Mn2Ga has a band gap of 0 eV. It is a metal.

Sodium manganese orthophosphate (NaMnPO4) exhibits a band gap of around 5.18 eV.

With a band gap of approximately 4.05 eV, Mg(SbO3)2 is a wide-gap material.

Magnesium titanate (MgTiO3) exhibits a band gap of 3.7 eV.